| Crystal | Energy gap (eV) |
|---|---|
| Zn0.24Ga0.76N0.76O0.24 | 2.78 |
| LiGa2Ir | 0 |
| CuGaS1.5Se0.5 | 2.29 |
| Ga2Se1.2Te1.8 | 1.3 |